| Crystal | Eg (eV) |
|---|---|
| K2ZnSe2 | 3.4 |
| KBiSe2 (alloy) | 0.84 |
| In1.6Ga0.4HgSe4 | 1.69 |
| TlFeSe2 | 0.68 |
| YMo6Se8 | 0 |
| LiAlSe2 | 3.6 |
| Pb0.94Ge0.06Se | 0.28 |
| GaNb4Se8 | 0.12 |
| Cs2FeP2Se6 | 2.02 |
| Ga0.4In1.6Se3 | 2.04 |